| Compound | $E_g$ (eV) |
|---|---|
| LiGaO₂ | 5.6 |
| Li₅AlSe₄ | 3.65 |
| Li₃N | 2.2 |
| Li₄SnS₄ | 3.54 |